The gap is 1.11 eV for Rb₂Au₂I₆ and 1.8 eV for Rb₇NbAs₄.